Table 6. Band gap of some solids
Material	E_g (eV)
CsSnBr2.01Cl0.99	2.1
CsPb2Cl1.77Br3.23	3.91
Bi₄ClI₃O₄	1.81
CsMgCl₃	8.5
Cs2SnCl5.11Br0.89	4.42
CsPbBr1.8Cl1.2	2.53
Y₂C₂Cl₂	0
Gd₂Cl₃	0.85
Cs₂In₂Cl₆	3.0
CsCl	8.3